Values from experiment

NaAl(SiO3)2 (C2/c) | experimental | elastic constant C25 14 GPa